| Crystal | Band-gap energy (eV) |
|---|---|
| CsYbZnS3 | 2.61 |
| Zn2Mo3O8 | 1.9 |
| CuZn | 0 |
| Ni0.5Zn0.5Fe2O4 | 2.02 |
| ZnS2 | 2.7 |
| RbZn4As3 | 0.58 |
| Eu(ZnAs)2 | 1.12 |
| ZnLa2Se4 | 1.86 |
| ZnP2 (P41212) | 2.21 |
| Ca2ZnN2 | 1.6 |